For magnesia (MgO), the band gap is 7.8 eV. Zinc molybdenum oxide (ZnMoO4) exhibits a band gap of around 3.22 eV. The band gap is 5.1 eV in lithium nickel phosphate (LiNiPO4), against 1.9 eV in YZnAsO. Lithium iodate (LiIO3) has a band gap of 4.37 eV. Barium oxide is a wide-gap material with a band gap of about 4.0 eV. Dysprosium chromite (DyCrO3)'s band gap is 3.28 eV. The band gap is 5.75 eV in thoria, against 2.0 eV in copper(II) orthovanadate. K6Sb12O18(SbS3)2 exhibits a band gap of about 2.25 eV.